Si0.85Ge0.15 (Fd-3m, diamond-type solid solution) | lab-measured | highest zone-centre phonon 510 cm⁻¹
LaAgSb2 (P4/nmm, 295 K) | lab-measured | highest zone-centre phonon 151 cm⁻¹
Ni3S4 (Fd-3m, film) | lab-measured | highest zone-centre phonon 380 cm⁻¹
Hg2Br2 (I4/mmm) | lab-measured | highest zone-centre phonon 220 cm⁻¹
Eu2Ir2O7 (Fd-3m, 295 K) | lab-measured | highest zone-centre phonon 680 cm⁻¹
Fe4Nb2O9 (P-3c1, powder, trigonal, corundum-derived) | lab-measured | highest zone-centre phonon 850 cm⁻¹
CaNb2O6 (Pbcn, powder) | lab-measured | highest zone-centre phonon 904 cm⁻¹
AgAlO2 (R-3m, 3-layer polytype, powder) | lab-measured | highest zone-centre phonon 711 cm⁻¹
DyFeO3 (Pnma, powder, 80 K) | lab-measured | highest zone-centre phonon 639 cm⁻¹
NdScO3 (Pnma, 295 K) | lab-measured | highest zone-centre phonon 667 cm⁻¹
CoFe2O4 (Fd-3m, powder, inverse spinel) | lab-measured | highest zone-centre phonon 690 cm⁻¹
ZnCO3 (R-3c, powder) | lab-measured | highest zone-centre phonon 1410 cm⁻¹